LaAl3Pd2 is metallic, so its gap is 0 eV. The gap of AlP is around 2.45 eV. What is the gap of Al2Sc? It has none, as it is a metal. TaAl3 is metallic, so its gap is 0 eV. AlN is an insulator. Its gap is 6.2 eV. It takes around 2.2 eV to lift an electron across the gap of Al0.66In1.34Se3. How wide is the gap in Y3Al5O12? It's 6.5 eV. For NaAl11O17, the gap is approximately 6.0 eV. Al2S3 is a wide-gap material. Its gap is 4.1 eV. What is the gap of MnAl3? It has none, as it is a metal.